[measured] LiNbO3 (R3c, 295 K): Wavelength of the peak of the extra absorption that 1.0 mol% Bi (nominal) adds just below the absorption edge of congruent LiNbO3, from the transmission of the undoped crystal less that of the doped one, at room temperature: value = 346 nm
[measured] FeB (Pnma, powder, (Cmcm setting): Lattice constant a (Cmcm setting) of CrB-type alpha-FeB, the polymorph obtained by milling in place of Pnma beta-FeB: value = 0.2951 nm
[measured] TiAl (P4/mmm): Basal edge a of the four-atom face-centred L1_0 cell (sqrt(2) times the primitive a) of TiAl with 13.2 at.% Zr and 45.1 at.% Al; Zr-free TiAl has 0.4000 nm: value = 0.40942 nm
[measured] Y4Al2O9 (P21/c, polycrystal, 295 K): Peak wavelength of the main broad photoluminescence excitation band (emission monitored at 385 nm) of oxygen-deficient Y4Al2O9, an optical transition below the band gap. The authors relate it to F-type centres on oxygen vacancies, as they do the same band in oxygen-deficient Y3Al5O12; the vacancy's site, charge state and concentration were not determined: value = 250 nm
[measured] SiC (P63mc, 4-layer polytype, 7 K): Wavelength of the strongest zero-phonon emission line (ClV1) that Cl implantation (1e12 cm-2, annealed at 1100 degC) creates in 4H-SiC, absent after Ar implantation. It is assigned to Cl on a C site bound to a neighbouring Si vacancy (on-axis hh configuration), not to isolated Cl: value = 1350 nm
[measured] LaB6 (Pm-3m, nanostructure): Wavelength of the visible absorption minimum (the transmission window at the screened plasma edge) of LaB6 nanopowder with 20% of the La replaced by Sr, red-shifted from 591 nm in undoped LaB6: value = 602 nm
[measured] Ba2LaNbO6 (C2/m, powder): Wavelength of the strongest peak of the Mn4+ 2E -> 4A2 emission (a transition within the dopant's d levels, not a band gap, and not identified as the zero-phonon line) in Ba2LaNbO6 with 0.3% Mn on the Nb site, in a series with varying Yb3+ co-doping: value = 677 nm
[measured] FeCo2Si (Fm-3m, film, (110) face): Magnetically dead thickness assigned to the bottom (sapphire) interface of epitaxial Co2FeSi(110) films, out of 0.8 nm in all at room temperature; a positive value is the thickness of film whose moment is lost, so the mean moment falls as the film is thinned: value = 0.55 nm